Gap
- Bi₃SbO₇: 2.71 eV
- SrNb₂O₆: 4.18 eV
- Sr(SbO₃)₂: 5.0 eV
- LaCuOTe: 2.31 eV
- Li₂TiTeO₆: 3.67 eV
- Sr₃GeOSe₄: 3.52 eV
- CaGdAlO₄: 4.5 eV
- SrY₂O₄: 6.1 eV
- GdNbO₄: 4.93 eV
- La₃Ir₃O₁₁: 0.06 eV